KBa₂SnS₄Cl is known to have a band gap of around 2.3 eV.

NaCl has a wider band gap (8.7 eV) than CrCl₃ (3.0 eV).

CsPbBrCl₂ is a semiconductor whose band gap is about 2.88 eV.